| Crystal | Energy gap (eV) |
|---|---|
| PbGa2S4 | 2.38 |
| SrTb2S4 | 2.88 |
| Y2S3 | 2.58 |
| Hg4BiS2Cl5 | 2.52 |
| Cs2Sb2Sn3S10 | 2.34 |
| InGaS3 | 2.73 |